Bandgap
- Pb2.2Sn0.8O4: 2.5 eV
- KInSnS₄: 2.3 eV